| Compound | $E_g$ (eV) |
|---|---|
| cesium fluoride | 9.9 |
| CsHgNCl2O3 | 3.1 |